Laboratory data

compound, source, value [Te atoms per formula unit]
TaSe2 (P-3m1): Te content x in 1T-TaSe2-xTex above which the charge-density-wave transition of 1T-TaSe2 is no longer seen in resistivity (x = 0.5 is 25% of the Se replaced); the transition temperature falls gradually as Te is added, experimental, 0.5